| Material | Eg (eV) |
|---|---|
| RbGeCl₃ | 3.9 |
| Co₂Nb | 0 |